How wide is the band gap in HfS1.6Se0.4? It's around 1.73 eV. The band gap in HfSe2 amounts to 1.13 eV. The conduction band of HfS0.4Se1.6 lies 1.35 eV above its valence band. HfGe2 is a metal, with no band gap. What is the band gap of HfB? It has none, as it is a metal. GeHfIr is a metal, with no band gap. For Hf, the band gap is zero. HfS1.2Se0.8 exhibits a band gap of 1.66 eV. HfB2 is a metal (Eg = 0 eV). CuGe2Hf is a metal (Eg = 0 eV).